Table 1. Bandgap of some solids
Material	E_g (eV)
In2Cu0.9AgTe4	0.89
Cu1.85Zn0.66Cd0.44SnS4.1	1.41